CeRh3C is a metallic conductor, and has no band gap.

CeSb has a band gap of 0 eV. It is a metal.

Ce5Rh4 is a metal (Eg = 0 eV).

Ce2Sn5 is metallic, so its band gap is 0 eV.

Eg(CaCe2S4) = 2.15 eV.

CeAgSb2 is a metal, with no band gap.